sodium β-alumina (NaAl₁₁O₁₇)
Band gap: 6.0 eV

sodium metathioantimonite (NaSbS₂)
Band gap: 1.73 eV